{"formula": "NpFeAsO (P4/nmm, powder, tetragonal ZrCuSiAs-type, 300 K)", "source": "experimental", "unit cell": "a = 3.86 Å, c = 8.36 Å"}
{"formula": "LaAuAs2 (I4/mmm, powder)", "source": "experimental", "unit cell": "a = 4.17 Å, c = 20.59 Å"}
{"formula": "ThS2 (Pnma)", "source": "experimental", "unit cell": "a = 7.27 Å, b = 4.27 Å, c = 8.62 Å, 22.3 Å³ per atom"}
{"formula": "C22H15Cl2NOPt (P-1, 150 K)", "source": "experimental", "unit cell": "10.8 Å³ per atom"}
{"formula": "Ag2SeO3 (P21/c)", "source": "experimental", "unit cell": "14.5 Å³ per atom"}
{"formula": "Zr(FeGe)6 (P6/mmm, powder)", "source": "experimental", "unit cell": "a = 5.07 Å, c = 8.06 Å"}
{"formula": "LiNb0.47Ta0.53O3 (R3c, ferroelectric R3c, hexagonal setting)", "source": "experimental", "unit cell": "a = 5.15 Å, c = 13.83 Å"}
{"formula": "InHg7S6Cl5 (P-1, 293 K)", "source": "experimental", "unit cell": "25.0 Å³ per atom"}
{"formula": "KNa2EuSi8O24 (C2/m, 298 K)", "source": "experimental", "unit cell": "15.3 Å³ per atom"}
{"formula": "RbCeTe2 (R-3m)", "source": "experimental", "unit cell": "c = 25.34 Å"}
{"formula": "Sr2CaTeO6 (P21/c, powder, 295 K)", "source": "experimental", "unit cell": "a = 5.8 Å"}
{"formula": "Eu(MnGe)2 (I4/mmm)", "source": "experimental", "unit cell": "a = 4.25 Å, c = 10.91 Å"}
{"formula": "SrLi(BS2)3 (Cc)", "source": "experimental", "unit cell": "a = 14.93 Å, b = 8.7 Å, c = 7.87 Å"}
{"formula": "NaAgGa6Te10 (R32, powder, filled beta-Mn type, NaAgGa6Te10 type, hexagonal setting, 295 K)", "source": "experimental", "unit cell": "a = 14.5 Å, c = 17.74 Å"}
{"formula": "As2PdO6 (P-31m, powder, 5 K)", "source": "experimental", "unit cell": "a = 4.82 Å"}
{"formula": "FeH6C2N2O4 (C2/c, 293 K)", "source": "experimental", "unit cell": "10.6 Å³ per atom"}